Reported measurements

composition, source, thermal conductivity [W/(m K)]
"Ba(BO2)2 (R-3c, along c, 300 K)", experimental, 1.65
"MoSe2 (P63/mmc, in the basal plane, 295 K)", experimental, 30
"Ca2.988Mn0.009Mg0.003Fe1.978Al0.02Cr0.002Si3O12 (Ia-3d, 298 K)", experimental, 7.7
"Ag2Te (P21/c, polycrystal, 98% dense, subtracted, 300 K)", experimental, 0.3
"AgGaSe2 (I-42d, 295 K)", experimental, 1.2
"Cs3Bi2I6Cl3 (P-3m1, 295 K)", experimental, 0.2
"Cu0.4Ag0.6InTe2 (I-42d, subtracted, 295 K)", experimental, 1.58
"PbIn6Te10 (P3221, polycrystal, 298 K)", experimental, 0.36
"Pb1.02Se0.92S0.08 (Fm-3m, subtracted, 295 K)", experimental, 1.18
"ZrNiSn (F-43m, 295 K)", experimental, 11.4
"ThO2 (Fm-3m, 300 K)", experimental, 14
"CsPbI3 (Pnma, nanostructure, along b, 295 K)", experimental, 0.45